The energy gap of Cs₂Nb₄O₁₁ is 3.7 eV.

Pb0.67La0.22TiO3 is known to have an energy gap of around 3.26 eV.